$E_g$(K₂BaP₂S₆) = 4.1 eV.

HfS0.4Se1.6 exhibits an energy gap of around 1.35 eV.

It takes about 2.49 eV to lift an electron across the energy gap of Cu1.10Ga1.09Ge0.91S4.

CaAl₂S₄ is a wide-gap material whose energy gap is around 4.63 eV.